Band gap
- Cd0.99Be0.01Te: 1.53 eV
- Cd₁₂Ge₁₇B₈O₅₈: 4.27 eV
- Cd0.37Zn0.63Se: 2.23 eV
- Cd0.9Be0.1Te: 1.72 eV
- CdLa₂S₄: 2.6 eV
- Cd(InTe₂)₂: 1.15 eV
- cadmium indium sulfide (CdIn₂S₄): 2.28 eV
- cadmium tin diphosphide (CdSnP₂): 1.17 eV
- Cd0.95Be0.05Te: 1.64 eV
- EuCdGeS₄: 2.5 eV